Table 2. Band gap of some solids
Material	Eg (eV)
Cs2SnI5.28Br0.72	1.29
Li2MnSnSe4	2.03